The energy gap in K2Cu2ThS4 amounts to 2.17 eV. Take the energy gap of potassium bismuthate (KBiO3) to be 2.04 eV. For KAl0.33Te1.67O6, $E_g$ = 2.05 eV. K3Ta3B2O12 has a 4.0 eV energy gap. KCu4S2Te is metallic, so its energy gap is 0 eV. The accepted value for the energy gap of potassium trivanadate (KV3O8) is around 1.91 eV. The energy gap in KSrPS4 amounts to 3.92 eV. K2HgSnSe4 ($E_g$ = 2.01 eV) is a semiconductor. Potassium iodate is known to have an energy gap of 4.02 eV. Potassium tetratitanate is a wide-gap material. Its energy gap is 3.54 eV.